Nickel is a metallic conductor, and has no bandgap.

NiTa3S6 is metallic, so its bandgap is 0 eV.

For YbNiSn, the bandgap is zero.

The bandgap of lanthanum pentanickel (LaNi5) is 0 eV, as it is metallic.

With a bandgap of approximately 0.2 eV, NdNiO3 is a narrow-gap material.

CeNiSi2 is a metallic conductor, and has no bandgap.